The gap of PrV2Al20 is 0 eV, as it is metallic. How wide is the gap in Ti0.997V0.003O2? It's around 3.16 eV. Eg(YbV2BiO8) = 2.6 eV. VB is a metallic conductor, and has no gap. The gap in NaV2O5 amounts to around 0.9 eV. For OsV3, the gap is zero. For OV3Zr3, the gap is zero. It takes 3.64 eV to lift an electron across the gap of Lu0.5Dy0.5VO4. Ti0.9375V0.0625O2 is known to have a gap of 2.91 eV. The gap in ScV0.1P0.9O4 amounts to about 4.24 eV.